formula & method & bulk modulus [GPa] \\
\hline
Yb (Fm-3m, powder) & experiment & 16.3 \\
Zr2.025Ni2Sn0.975 (P42/mnm, 99.1% dense, 295 K) & experiment & 147 \\
BP (F-43m, cubic zinc-blende, 300 K) & experiment & 179 \\
NiSi (Pmmn, powder, 300 K) & experiment & 162 \\
Cr2CdSe4 (Fd-3m, powder, 300 K) & experiment & 81 \\
Ga2Se3 (Cc, powder) & experiment & 51 \\
P (Cmce, powder, A17 orthorhombic, 300 K) & experiment & 29.8 \\
Mo2Ga2C (P63/mmc) & experiment & 139 \\
MoTe2 (P63/mmc, powder) & experiment & 39.41 \\
Ce2IrIn8 (P4/mmm, powder, tetragonal Ho2CoGa8 type, 295 K) & experiment & 69.4 \\
ZnS (F-43m) & experiment & 77.1 \\
GeN2 (Pa-3) & experiment & 284 \\
MnS2 (Pa-3, powder, pyrite, 300 K) & experiment & 65.9 \\
Zn0.74Fe0.18Mg0.08Al2O4 (Fd-3m, doped, normal spinel) & experiment & 209 \\
Bi2Te2Se (R-3m) & experiment & 38.3 \\
LiYF4 (I41/a) & experiment & 80 \\